Table 9. Band gap of some solids
Material	Eg (eV)
UPb₃	0
FeGeU	0
UNi₂	0
InRh₂U₂	0
UNi₂Si₂	0
U₃Au₃Sn₄	0